Consider Li2ZnSnS4, which has a band gap of 2.87 eV. Li2NiSn3S8 is characterized by a band gap of around 1.35 eV. BiSnSbO6 is characterized by a band gap of about 2.83 eV. The conduction band of Cs2SnCl6 lies approximately 3.9 eV above its valence band. CsGaSnS4 is characterized by a band gap of around 3.02 eV. The accepted value for the band gap of TlGaSnSe4 is about 1.95 eV. Cs2SnCl4.86Br1.14 is a wide-gap material. Its band gap is around 4.03 eV. Li4CdSn2S7 ($E_g$ = 2.59 eV) is a semiconductor. For Ca2Sn, $E_g$ = 0.9 eV. CsSnBrCl2 is a semiconductor. Its band gap is about 2.42 eV.